Cs2HfCl6 has a 5.6 eV band gap. The conduction band of CsI lies about 6.2 eV above its valence band.